Reported measurements

According to lab measurements, RbFe(MoO4)2 (P-3m1, in the basal plane) has an electronic permittivity of 4.01.
According to lab measurements, NdGaO3 (Pnma, along a, 295 K) has an electronic permittivity of 4.3.
In the laboratory, CaTiO3 (Pnma) shows an electronic permittivity of 5.7.
According to lab measurements, HgS (P3121, cinnabar (trigonal alpha-HgS), along c) has an electronic permittivity of 8.4.
In the laboratory, InSe (R3m, in the basal plane) shows an electronic permittivity of 7.4.